UAl2Si2 has a gap of 0 eV. It is a metal. What is the gap of Ag5Pb2O6? It has none, as it is a metal. The valence and conduction bands of AgNb0.35Ta0.65O3 are separated by 3.0 eV. Consider AgCl, which has a gap of about 3.2 eV.